Y₃Pd is a metal (E_g = 0 eV).

CePdAl₃ has no band gap: it is a metal.